Nb3Be
Band-gap energy: 0 eV

Be2SiO4
Band-gap energy: 8.5 eV